Cu₄Al₃ has a gap of 0 eV. It is a metal. The valence and conduction bands of CuAgZnSnS₄ are separated by approximately 1.4 eV. The gap of cesium copper tribromide (CsCuBr₃) (1.8 eV) is narrower than that of Cu0.11Li0.89GaO2 (3.0 eV). E_g(Cu2ZnSnS0.92Se3.08) = 1.19 eV. CuBiSCl₂ is a semiconductor. Its gap is approximately 1.44 eV.